Measured properties

Mn5Ge3 (P63/mcm, in size, magnetised along c, by Hall measurements, on a single crystal) by measurement -> anomalous hall conductivity 965 S/cm